Table 6. Bandgap of some solids
Material	Eg (eV)
LiBa₂InS₄	3.05
InSbSe₃	1.1
indium monoantimonide (InSb)	0.17
In1.6Ga0.4HgSe4	1.69